Going from Cu3ScS3 to Tl2GeS3, the band gap rises from 1.86 eV to 2.3 eV.

HfS2 is a semiconductor whose band gap is 1.96 eV.

MnC2(SN)2 is a wide-gap material. Its band gap is approximately 4.2 eV.